The accepted value for the band gap of AlH3 is around 3.72 eV. YbAl3 has no band gap: it is a metal. What is the band gap of PuAl2? It has none, as it is a metal. What is the band gap of CeAl3? It has none, as it is a metal. Al0.44In0.56P has a band gap of approximately 2.33 eV. How wide is the band gap in Sr3AlSb3? It's 0.7 eV.